Reported measurements

composition, source, ordered moment [μB]
"NaMnP (P4/nmm, powder, for Mn, 15 K)", lab-measured, 3.6
"Gd3BWO9 (P63, for Gd, in the basal plane, 0.4 K)", lab-measured, 6.8